ZnTe
Gap: 2.26 eV

Zn0.9Mn0.1Ga2Se4
Gap: 2.34 eV